Table 4. Band gap of some solids
Material	Eg (eV)
Ba2B5O9Cl	6.56
Ba3GeS5	3.0
Be22W	0
Nb2Be17	0
BeTe	2.8
RuBe2	0
Cd0.99Be0.01Te	1.53
KBe2BO3F2	8.43
UBe13	0
Nb3Be	0